The band gap is 0 eV for LaFe4Sb12, 0 eV for CeAgSb2, 1.49 eV for Al0.8Ga0.2Sb, 0.88 eV for RbSb, 0.35 eV for BaGa2Sb2 and 3.3 eV for Sb5O7I.